Experimental results

As measured, SrPb3 (P4/mmm, polycrystal, calorimetric) is found to have a Debye temperature of 135 K.